## K3Cu8Se6 (C2/m, 293 K)
Measured results
unit cell: 20.6 Å³ per atom